| Compound | $E_g$ (eV) |
|---|---|
| Gd2SeO2 | 3.6 |
| NiAl2O4 | 3.34 |